The conduction band of AgIn5Te8 (alloy) lies 0.99 eV above its valence band.

It takes 1.64 eV to lift an electron across the band gap of Cs2AgSbBr6.

AgIn5S8 exhibits a band gap of approximately 1.8 eV.

Ag3SI (β) possesses a band gap of 1.11 eV.

What is the band gap of UAgCu4? It has none, as it is a metal.

Eg(AgCd2GaSe4) = 1.7 eV.